The bandgap is 3.85 eV for BaLa4Ti4O15 and 0 eV for LaRh2As2.